| compound | unit cell, experimental |
|---|---|
| SbPO4 (P21/m, powder, monoclinic layered, 300 K) | a = 5.1 Å, b = 6.77 Å, c = 4.74 Å |
| Hf3Si2 (P4/mbm) | a = 6.99 Å, c = 3.67 Å |
| Ba0.8Sr0.17Eu0.03Al2O4 (P63) | c = 8.72 Å |
| Ca0.5Sr0.5TiGeO5 (P21/c, 298 K) | a = 6.71 Å |
| SrFe0.75Zr0.25O3 (Pm-3m) | a = 3.95 Å |
| Hf2Cu (I4/mmm, powder) | a = 3.17 Å, c = 11.13 Å |
| V0.74W0.26PO5 (P4/n) | a = 6.1 Å, c = 4.3 Å |
| C7H4AgN4 (P-1, 293 K) | 11.7 Å³ per atom |